As measured, Y3Pd (Pnma, polycrystal, calorimetric) is found to have a Debye temperature of 194 K.

As measured, YSbPt (F-43m, polycrystal, 92.4% dense, elastic) is found to have a Debye temperature of 283 K.

LuPtBi (F-43m, cubic half-Heusler, calorimetric) was studied experimentally, and its Debye temperature equals 190 K.

Al2SiO4.58F1.42H0.58 (Pnma, elastic) was studied experimentally, and its Debye temperature equals 910 K.

As measured, Hg2Os2O7 (Fd-3m, from the low-temperature heat capacity, on an aggregate of small crystals) is found to have a Debye temperature of 270 K.

As measured, W (Im-3m) is found to have a Debye temperature of 400 K.

As measured, NaI (Fm-3m, calorimetric) is found to have a Debye temperature of 163 K.

Pu (C2/m, with moduli extrapolated to 0 K from high temperatures, from the elastic moduli, on a polycrystal) was studied experimentally, and its Debye temperature equals 138 K.